KCaF3
Band gap: 10.86 eV

K3WO3F3
Band gap: 4.3 eV

NbO2F
Band gap: 3.2 eV

LiLuF4
Band gap: 11.0 eV

PbClF
Band gap: 5.2 eV

BaCuSF
Band gap: 3.2 eV

Ag2ZrF2(SeO3)2
Band gap: 3.12 eV

TiOF2
Band gap: 2.97 eV

CsBe2BO3F2
Band gap: 8.23 eV

MnF2
Band gap: 9.0 eV